CsCdSmSe3 has a 2.47 eV bandgap.

Cs3Sb0.96Bi1.04Cl9 exhibits a bandgap of 2.83 eV.

For cesium nickel trichloride (CsNiCl3), $E_g$ = 3.51 eV.

Cs5P5Se12 has a bandgap of approximately 2.17 eV.